Molybdenum monocarbide is a metal, with no band gap.

Disilver carbonate is a semiconductor whose band gap is 2.5 eV.

What is the band gap of La2C2I2? It has none, as it is a metal.

C2ReW has no band gap: it is a metal.

Take the band gap of Rb2PdC2 to be 2.77 eV.

Na2H3C3N3O4 has a 5.06 eV band gap.